| Compound | Eg (eV) |
|---|---|
| CsSbS₆ | 2.25 |
| CrSbS₃ | 0.9 |